With a band gap of 1.2 eV, IrSi3As3 is a semiconductor.

For Ir2Th, the band gap is zero.